| Compound | Band gap (eV) |
|---|---|
| Bi3SbO7 | 2.71 |
| SmZnAsO | 1.9 |